HfMo2 is a metallic conductor, and has no bandgap. For Ba2Hf0.96Zr1.04S6, the bandgap is about 1.92 eV. For RbHfCuSe3, the bandgap is 1.2 eV. HfV2 has no bandgap: it is a metal. With a bandgap of about 1.02 eV, hafnium triselenide is a semiconductor. The bandgap of Hf2Rh is 0 eV, as it is metallic.